For MgZn, the band gap is zero.

Going from Zn0.12Mn0.88Ga2Se4 to Na2ZnGe2S6, the band gap rises from 2.65 eV to 3.25 eV.

The band gap of NaLiZnS2 is approximately 3.41 eV.